What is the band gap of CuInS0.8Se1.2? It is around 1.09 eV. Consider Al0.44In0.56P, which has a band gap of about 2.33 eV. The band gap of copper indium diselenide (1.02 eV) is narrower than that of Li2In2SiS6 (3.61 eV). The valence and conduction bands of In4S5 are separated by 0.9 eV. The band gap of In0.821Ga0.179As is 0.54 eV.